C11H11NO5Sr (P31, 243 K) by measurement -> unit cell a = 10.612 Å, c = 9.829 Å, 11.02 Å³ per atom
VH20S2N2O14 (P21/c) by measurement -> unit cell 8.62 Å³ per atom
Ag0.841Pd0.159 (Fm-3m, 164 nm) by measurement -> unit cell a = 4.06 Å
Fe0.2Co0.2Ni0.2Rh0.2Ir0.2Zr2 (I4/mcm) by measurement -> unit cell a = 6.452 Å, c = 5.523 Å
Yb2CdS4 (Fd-3m, powder) by measurement -> unit cell a = 11.056 Å
YNi2Ga3 (P6/mmm, polycrystal) by measurement -> unit cell a = 8.778 Å, c = 4.143 Å
Ca3CrN3 (Cmcm) by measurement -> unit cell a = 8.503 Å, b = 10.284 Å, c = 5.032 Å, 15.72 Å³ per atom
KBiO2 (C2/c) by measurement -> unit cell 18.92 Å³ per atom
Zn2GeO4 (Fd-3m) by measurement -> unit cell a = 8.354 Å
Er0.25Y0.75FeO3 (Pnma, 295 K) by measurement -> unit cell b = 7.608 Å
Sm3CoGaS7 (P63, powder) by measurement -> unit cell a = 9.728 Å
CuCr1.3Ti0.7Se4 (Fd-3m, 293 K) by measurement -> unit cell a = 10.416 Å
KClO3 (P21/m) by measurement -> unit cell a = 4.657 Å, b = 5.591 Å, c = 7.099 Å
Sr2CuF6 (P-4b2) by measurement -> unit cell a = 5.71 Å, c = 16.458 Å, 14.91 Å³ per atom
MnH12C4O8 (P21/c, 293 K) by measurement -> unit cell 8.71 Å³ per atom
ZnPH7N2O4 (P21/c, 273 K) by measurement -> unit cell 8.98 Å³ per atom